C16H24Cl4CuN2 is known to have a forbidden gap of 2.53 eV. NaH3(SeO3)2 is a wide-gap material. Its forbidden gap is approximately 4.95 eV. The forbidden gap of C18H10Cl2O2S2 is 2.08 eV. For C8H22N2O20, the forbidden gap is 4.01 eV. (NH4)2PtI6 is a semiconductor with a forbidden gap of 1.36 eV. What is the forbidden gap of C10H4N4S4? It is 2.61 eV.